Another example is YTaO₄, with a bandgap of approximately 5.1 eV. The bandgap of Y₂PdGe₃ is 0 eV, as it is metallic. Pt₂Y is a metallic conductor, and has no bandgap. Y₃Os₈B₆ is a metallic conductor, and has no bandgap. CuY has a bandgap of 0 eV. It is a metal. Another example is Y₃Ga₅O₁₂, with a bandgap of 6.6 eV.